| compound | value [A per mol% CdS], measured |
|---|---|
| ZnS (F-43m, powder, 298 K): Increase of the cubic lattice constant of sphalerite ZnS per mol% of Zn replaced by Cd, at 25 degC (linear; measured from 0.56 to 6.18 mol% CdS) | 0.00424 |